K2Ag2SnS4
Band-gap energy: 2.66 eV

CsSbS6
Band-gap energy: 2.25 eV

AgYSiS4
Band-gap energy: 3.18 eV

silver sulphate
Band-gap energy: 3.86 eV

Nb2SC
Band-gap energy: 0 eV

Li6PS5Cl
Band-gap energy: 3.88 eV